The band gap is 3.8 eV in Cu₆Si₆O₂₄H₁₂, against 2.46 eV in C₁₈H₁₄N₂O₂S₂.